The bandgap in Ag2GeS3 amounts to 1.98 eV. Take the bandgap of CsAgPSe3 to be about 2.55 eV. Ag2O exhibits a bandgap of about 1.2 eV. What is the bandgap of AgLu? It has none, as it is a metal. It takes 1.7 eV to lift an electron across the bandgap of AgGaSnSe4. With a bandgap of around 4.0 eV, AgCNO is a wide-gap material.